In the laboratory, CeRhSb (Pnma, powder, orthorhombic epsilon-TiNiSi type, Pnma setting, 300 K) shows a unit cell of a = 7.413 Å, b = 4.612 Å, c = 7.853 Å.
According to lab measurements, ZrCl (R-3m, powder) has a unit cell of a = 3.421 Å, c = 26.693 Å.
In the laboratory, C2H9N5O7 (P-1, 173 K) shows a unit cell of a = 3.713 Å, b = 9.097 Å, c = 12.626 Å.
In the laboratory, CsPb2Cl3.57Br1.43 (I4/mcm) shows a unit cell of a = 8.22 Å, c = 14.946 Å.